Zr2Ni (I4/mcm, powder, along c, 303 to 570 K) by measurement -> linear thermal expansion coefficient 11 10⁻⁶/K
BaRuO3 (P63/mmc, 4-layer polytype, powder, 323 to 873 K) by measurement -> linear thermal expansion coefficient 15.2 10⁻⁶/K
CeRhIn5 (P4/mmm, 295 K) by measurement -> linear thermal expansion coefficient 15.3 10⁻⁶/K
Y2O3 (Ia-3, 273 to 1673 K) by measurement -> linear thermal expansion coefficient 8.2 10⁻⁶/K
CaMoO4 (I41/a, powder, along c, 298 to 1273 K) by measurement -> linear thermal expansion coefficient 22.8 10⁻⁶/K
Gd1.86Ca0.14Ti2O6.93 (Fd-3m, 96% dense, 303 to 1373 K) by measurement -> linear thermal expansion coefficient 10.6 10⁻⁶/K
RbBr (Fm-3m, 295 K) by measurement -> linear thermal expansion coefficient 37.5 10⁻⁶/K
CrHO2 (Pmn21, 300 to 700 K) by measurement -> linear thermal expansion coefficient 11 10⁻⁶/K
SrY2O4 (Pnma, powder, 300 to 1273 K) by measurement -> linear thermal expansion coefficient 10.9 10⁻⁶/K
LiNbO3 (R3c, along c, from 303 to 767 K, on a near-stoichiometric single crystal) by measurement -> linear thermal expansion coefficient 2.88 10⁻⁶/K
BaBPO5 (P3221, in the basal plane, 323 to 573 K) by measurement -> linear thermal expansion coefficient 8.72 10⁻⁶/K
Ca2MgSi2O7 (P-421m, powder, in the basal plane, 273 K) by measurement -> linear thermal expansion coefficient 9.9 10⁻⁶/K